How wide is the band gap in CsZr0.5W1.5O6? It's 3.5 eV. CsDyZnS₃ is a wide-gap material with a band gap of approximately 3.84 eV. Cs3Bi1.34Sb0.66Br9 is a semiconductor whose band gap is around 2.49 eV. The band gap of CsPbBr2.4Cl0.6 (2.41 eV) is narrower than that of Cs₂Nb₄O₁₁ (3.7 eV). CsHgBr₃ has a band gap of 3.0 eV.